What is the bandgap of BaZr0.92Fe0.08O3? It is approximately 3.2 eV. La₄Ge₃S₆O₆ (E_g = 3.67 eV) is a wide-gap material. CsBe₂BO₃F₂'s bandgap is 8.23 eV. Na₂MoO₄ is known to have a bandgap of 4.57 eV. It takes 2.12 eV to lift an electron across the bandgap of PbHg₃Ti₄O₁₂. LiNb0.11Ta0.89O3 is characterized by a bandgap of approximately 4.01 eV. PrZnAsO (E_g = 1.9 eV) is a semiconductor. How wide is the bandgap in BaZn(SeO₃)₂? It's approximately 3.8 eV. Consider Sr2Ni0.2Zn0.8TeO6, which has a bandgap of 4.05 eV. Bi₂YO₄Cl's bandgap is 2.5 eV.